Values from experiment

Cs3AlTe3 (P21/c, 293 K) by measurement -> unit cell 44.95 Å³ per atom